YIn3 is a metallic conductor, and has no gap.

It takes approximately 0.41 eV to lift an electron across the gap of In0.99Ga0.01As.

In3Sn has a gap of 0 eV. It is a metal.

Ce3PdIn11 is a metal (E_g = 0 eV).

Co3In2S2 has a gap of 0 eV. It is a metal.

The gap of In8S2.82Te12.18 is about 1.12 eV.

Take the gap of PbIn6Te10 to be 1.08 eV.

For CsInSn2S6, the gap is approximately 2.47 eV.

SnIn4S8 (E_g = 2.0 eV) is a semiconductor.

For Rb2InP2S7, E_g = 3.23 eV.